Some typical values of the energy gap are 3.0 eV for Cs₂In₂Cl₆, 1.99 eV for In0.4Ga1.6HgSe4, 1.5 eV for LiIn₂CuSe₄ and 3.98 eV for Ga1.4In0.6O3.